Values from experiment

composition	unit cell (experimental)
YVO3 (Pnma)	b = 7.583 Å
Eu2GeS4 (P21, 298 K)	a = 6.639 Å, b = 6.674 Å, c = 8.146 Å
TaCoGa (P63/mmc)	a = 4.93 Å
PtSi (Pnma, powder)	a = 5.61 Å, b = 3.6 Å, c = 5.95 Å
Mn2Mo3O8 (P63mc)	a = 5.8 Å, c = 10.242 Å
MnO (Fm-3m)	a = 4.442 Å, 10.96 Å³ per atom
K3Cu8Se6 (C2/m, 293 K)	20.60 Å³ per atom
ZnS0.4Se0.6 (F-43m)	a = 5.586 Å
H4C5S3O (P21/c, 294 K)	12.87 Å³ per atom
PuB6 (Pm-3m)	a = 4.14 Å, 10.14 Å³ per atom
H15C6NO (Fdd2, 293 K)	a = 15.458 Å, b = 17.507 Å, c = 10.997 Å, 8.09 Å³ per atom
Hf2MnOs5B2 (P4/mbm, polycrystal)	a = 9.435 Å, c = 3.06 Å
ZnCr2S4 (Fd-3m, powder, cubic spinel, 300 K)	a = 9.983 Å
Ga9Ir2 (Pc)	a = 6.433 Å, b = 6.41 Å, c = 8.807 Å
Ba0.96La0.04SnO3 (Pm-3m, doped, cubic perovskite)	a = 4.122 Å
NHS (Pnma)	a = 7.988 Å, b = 12.244 Å, c = 6.743 Å, 13.74 Å³ per atom
Mo2NCl7 (P-1)	25.16 Å³ per atom
LaAsO4 (I41/a)	a = 5.169 Å
SnH3CPO3 (P21/c, 293 K)	12.76 Å³ per atom
SrCu2Sb2 (P4/nmm, powder, CaBe2Ge2-type tetragonal, 300 K)	a = 4.516 Å, c = 10.901 Å
CsTl0.84Cl3 (Fm-3m, 100 K)	a = 10.823 Å
CeZnPb (P63/mmc, powder)	a = 4.632 Å, c = 16.664 Å
GaAsO4 (P3121)	a = 4.997 Å, c = 11.386 Å
Ta3.87Zr1.03Nb0.06Hf0.03C4.72 (Fm-3m)	a = 4.493 Å